The bandgap of zirconium monogermanide (ZrGe) is 0 eV, as it is metallic. Consider Tl₂GeS₃, which has a bandgap of 2.3 eV. Rubidium germanium bromide is a semiconductor whose bandgap is approximately 2.74 eV. CaMnGe₂O₆ is characterized by a bandgap of about 3.44 eV.